Values from experiment

## Cs(MnP)2 (I4/mmm, powder): Relative change of the cell volume of CsMn2P2 on cooling from 17 K to 10 K, through the 17 K and 11 K transitions at which its C-type antiferromagnetic order becomes static (positive means expansion; neutrons see the same C-type order above and below)
Experimental results
value: 0.1 %

## GeO2 (Pbcn, powder): Volume difference between Pnnm (CaCl2-type) and Pbcn (alpha-PbO2-type) GeO2 at 44.5 GPa; positive means that Pnnm has the larger volume per formula unit, so going from Pbcn to Pnnm expands the crystal
Experimental results
value: 1.4 %

## AlNi3 (Pm-3m): Share of Fe atoms that sit on Ni sites (the rest on Al sites) in Ni70Al25Fe5, where 5 at.% Fe is added in place of Ni
Experimental results
value: 72 %

## AlN (P63mc): Volume decrease when bulk AlN changes from wurtzite to rocksalt at the 22.9 GPa transition (positive means rocksalt is smaller)
Experimental results
value: 18 %

## Ta2NiS5 (Cmcm, 15 K): Relative frequency increase of the second B2g Raman mode of Ta2NiS5 (16.49 meV unstrained, 17.05 meV strained) under 0.25% uniaxial, not biaxial, tensile strain along the a axis in the (010) plane, at 15 K (positive means hardening)
Experimental results
value: 3.4 %

## CaGeO3 (P-1): Share of tetrahedral site T3 occupied by Si in wollastonite-type CaGeO3 with 15% of all Ge replaced by Si (below 15% means that Si avoids this site)
Experimental results
value: 3.5 %

## Ru (P63/mmc, surface, (001) face, hcp): delta d1, first interlayer relaxation from earlier LEED studies
Experimental results
value: -2 %

## GaN (P63mc, film): Approximate share of Co atoms that sit on substitutional Ga sites, in GaN implanted to about 8 at% Co and annealed at 973 K
Experimental results
value: 77 %

## GdN (Fm-3m, film, 6 K): Approximate relative increase of the splitting between the minority- and majority-spin direct optical gaps of ferromagnetic AlN-capped GdN when the film is thinned from 350 nm (0.290 eV) to 6 nm (0.460 eV); positive means larger in the thinner film
Experimental results
value: 60 %

## AgInTe2 (I-42d, powder): Approximate volume decrease (positive means shrinkage) when chalcopyrite (I-42d) AgInTe2 transforms at 3-4 GPa to a cation-disordered rocksalt-like phase (indexed as Cmcm)
Experimental results
value: 14 %

## ZrCoH3 (Cmcm, powder): Share of the deuterium atoms that sit on the minority 8e interstitial site with 30% of Co replaced by Ni (ZrCo0.7Ni0.3D3); down from 3.8% without Ni
Experimental results
value: 2.5 %

## NaMgF3 (Pnma, powder, 295 K): Relative change in density of NaMgF3 on going from Pnma perovskite to Cmcm post-perovskite at the transition, 28 to 30 GPa and room temperature (positive means Cmcm is denser)
Experimental results
value: 4 %

## C (Fd-3m): Share of ion-implanted Li atoms that occupy substitutional (carbon) sites in diamond, uncertainty 5 percentage points, unchanged for implantation between 100 and 900 K
Experimental results
value: 17 %

## CuBr2 (C2/m, 40 K): Relative increase of the two-magnon Raman peak energy at 40 K under hydrostatic pressure, from ambient pressure to 3.6 GPa (positive means it rises on compression)
Experimental results
value: 60 %

## Ni (Fm-3m, (001) face, 370 K): Change in the spacing between the first and second atomic layers of clean Ni(001), relative to the bulk spacing of 1.76 A (negative means contracted; uncertainty 0.5)
Experimental results
value: -3.2 %

## Al2O3 (R-3c, surface, (0001) face, corundum (alpha)): inward relaxation of topmost Al layer, single Al layer termination (1x1); largest magnitude of the quoted experimental range
Experimental results
value: -63 %

## WS2 (P63/mmc, film, 1 layer, 6 K): Apparent shortening of the in-plane S-S distance among the three top-layer S atoms next to an isolated Cr atom replacing W in monolayer WS2, relative to the undisturbed lattice; positive means contraction. Read from CO-tip AFM images, where tip tilting somewhat exaggerates the true contraction
Experimental results
value: 6 %

## TlI (Cmcm, polycrystal): Relative change in the static dielectric constant of TlI on going from the orthorhombic (Cmcm) phase to the cubic CsCl-type phase, at the transition; positive means higher in the CsCl type
Experimental results
value: 35 %

## AlN (P63mc): Volume decrease from wurtzite to rocksalt AlN, for rocksalt quenched from 16.5 GPa and 1400-1600 degC (positive means rocksalt is smaller)
Experimental results
value: 20.6 %

## GeO2 (Pbcn, powder, 300 K): Volume reduction on going from Pnnm (CaCl2-type) to Pbcn (alpha-PbO2-type) GeO2, from measured 300 K equations of state evaluated at an assumed transition pressure of 36 GPa; positive means that Pnnm has the larger volume per formula unit
Experimental results
value: 1.9 %

## SrTiO3 (Pm-3m, surface, (100) face, cubic perovskite): TiO2 termination, rumpling s of the top layer, percent of bulk lattice constant
Experimental results
value: 3.1 %

## BN (P63/mmc, powder): Reduction of the interlayer lattice constant c of hexagonal BN between 0 and about 10 GPa of hydrostatic pressure at room temperature, as a percentage of its ambient value; positive means contraction
Experimental results
value: 14 %

## C (Fd-3m): Decrease of the elastic constant C11 of diamond doped with 2000-3000 ppm boron, relative to natural diamond; positive means softer
Experimental results
value: 2.4 %

## SnSe (Fm-3m, film): Relative difference of the cubic lattice parameter of rock-salt Sn0.5Pb0.5Se from that of pure PbSe at room temperature, about -1.01% (negative = smaller than PbSe). The parameter grows linearly with Pb fraction from 50% to 100% Pb
Experimental results
value: -1.01 %